Bandgap
- La2Rh3Si5: 0 eV
- Si0.068Ge0.916Sn0.016: 0.71 eV
- EuIr2Si2: 0 eV
- Ni2Si: 0 eV